Co9S8 is a metal ($E_g$ = 0 eV).

Lu2CoGa8 is metallic, so its band gap is 0 eV.

It takes about 1.36 eV to lift an electron across the band gap of Li2CoSn3S8.

CoGeY is a metallic conductor, and has no band gap.

The band gap of CoU6 is 0 eV, as it is metallic.

The conduction band of Co(SiP)3 lies 1.46 eV above its valence band.

With a band gap of 0.35 eV, CoAs2 is a narrow-gap material.

ThGa4Co has a band gap of 0 eV. It is a metal.

The band gap of EuCo2P2 is 0 eV, as it is metallic.

The band gap in Co0.6Zn0.4Fe2O4 amounts to approximately 1.32 eV.